Tl4PbTe3
Bandgap: 0.19 eV

Pb5Sb4S11
Bandgap: 1.32 eV